| Crystal | $E_g$ (eV) |
|---|---|
| NaAsSe2 | 1.87 |
| Mn3As2H26S8N10 | 2.46 |
| LaCo2AsN | 0 |
| Ca6As1.01Sb0.99N2 | 1.5 |